Laboratory data

CaZnGe2O6 (C2/c, 298 K) by measurement -> unit cell 12.01 Å³ per atom
CuH8C6SN2O4 (C2/c, 173 K) by measurement -> unit cell 10.38 Å³ per atom